In2O3(ZnO)3 is characterized by a bandgap of about 2.6 eV. Ga0.878In0.122As0.113Sb0.887 (E_g = 0.58 eV) is a semiconductor. Ba2BiInSe5 is a semiconductor. Its bandgap is around 1.4 eV. AgIn2 is a metallic conductor, and has no bandgap.